Values from experiment

Experiment gives Mn2Sb0.9Sn0.1 (P4/nmm) a unit cell of a = 4.077 Å, c = 6.568 Å.

Experiment gives Zr3Cu4Si6 (I4/mmm) a unit cell of a = 3.738 Å, c = 28.223 Å, 15.17 Å³ per atom.

Experiment gives K2HgO2 (I4/mmm) a unit cell of a = 3.92 Å, c = 13.974 Å, 21.47 Å³ per atom.

Experiment gives Al3Nb (I4/mmm) a unit cell of a = 3.845 Å, c = 8.601 Å.

Experiment gives NaCaAlF6 (P321) a unit cell of a = 8.93 Å, c = 5.064 Å, 12.95 Å³ per atom.

Experiment gives TlAsF6 (R-3, 200 K) a unit cell of a = 7.508 Å, c = 7.674 Å.

Experiment gives Al1.6Ga2.4Bi2O9 (Pbam, 293 K) a unit cell of a = 7.838 Å, b = 8.201 Å, c = 5.795 Å.

Experiment gives C8H12ClNO2 (Cc, 293 K) a unit cell of 10.14 Å³ per atom.

Experiments find that La1.7Ca0.3Ni0.9Cu0.1O4 (I4/mmm, tetragonal K2NiF4-type, 298 K) has a unit cell of a = 3.824 Å, c = 12.644 Å.

Experiment gives BH5C5NClO2 (P21/c, 120 K) a unit cell of 11.15 Å³ per atom.

Experiment gives Rb3Cu8S6 (C2/m) a unit cell of 19.62 Å³ per atom.

Experiment gives LaCrSb3 (Pbcm, orthorhombic Pbcm) a unit cell of a = 13.266 Å, b = 6.188 Å, c = 6.1 Å.

Experiments find that CaBiCO4F (Pmmn) has a unit cell of a = 3.798 Å, b = 3.798 Å, c = 13.569 Å, 12.23 Å³ per atom.

Experiment gives Zn0.95Mn0.05O (P63mc, doped, wurtzite) a unit cell of a = 3.246 Å.

Experiments find that Na2B3SbO8 (P21/c, 293 K) has a unit cell of 11.00 Å³ per atom.

Experiment gives ZnH14C4N2Cl4O (P21/c, 296 K) a unit cell of 11.14 Å³ per atom.

Experiments find that CoTa2O6 (P42/mnm, powder, 295 K) has a unit cell of a = 4.738 Å, c = 9.176 Å.

Experiment gives NiS (R3m) a unit cell of a = 9.607 Å, c = 3.143 Å, 13.96 Å³ per atom.

Experiment gives Ba2CuSi2O6Cl2 (Cmce, orthorhombic Cmca, Cmca setting, 300 K) a unit cell of a = 13.892 Å, b = 13.856 Å, c = 19.604 Å.

Experiment gives Gd3Si2Ni (Pnma) a unit cell of a = 11.398 Å, b = 4.155 Å, c = 11.31 Å, 22.32 Å³ per atom.

Experiment gives NaNiO2 (C2/m, powder, monoclinic Jahn-Teller distorted layered structure, 300 K) a unit cell of c = 5.57 Å.

Experiment gives Zr3V2Al4 (P63/mmc, 295 K) a unit cell of a = 5.315 Å, c = 8.67 Å.

Experiments find that HoFe4Cu3O12 (Im-3, 300 K) has a unit cell of a = 7.313 Å, 9.78 Å³ per atom.

Experiment gives P2Os (Pnnm) a unit cell of a = 5.101 Å, b = 5.902 Å, c = 2.918 Å, 14.64 Å³ per atom.